RbBe2BO3F2 is an insulator. Its band gap is around 8.18 eV. LiAlB14 has a band gap of about 1.82 eV. The valence and conduction bands of LaBS3 are separated by 3.18 eV. YMoB4 exhibits a band gap of approximately 0.28 eV.